Reported measurements

- Cu2SnTe3 (Imm2, powder): unit cell (lab-measured) c = 6.043 Å
- Mg4As6Ir7 (Im-3m): unit cell (lab-measured) a = 8.082 Å, 15.53 Å³ per atom
- BH6C6BrO2 (P-1, 108 K): unit cell (lab-measured) 11.61 Å³ per atom
- AgSn9Te10 (Fm-3m, 295 K): unit cell (lab-measured) a = 6.255 Å